Take the bandgap of Hg3AsS4Br to be approximately 2.43 eV. The conduction band of BiCoO3 lies around 1.7 eV above its valence band. It takes around 0.3 eV to lift an electron across the bandgap of Eu(MgBi)2. The bandgap in LiMgBi amounts to 0.4 eV.